Table 4. Bandgap of some solids
Material	$E_g$ (eV)
RbCdCO3F	5.35
MgBi2O6	1.8
Nd3WO6Cl3	3.66
DyOCl	5.72